What is the band gap of Nb3Rh? It has none, as it is a metal. Nb21S8 is metallic, so its band gap is 0 eV.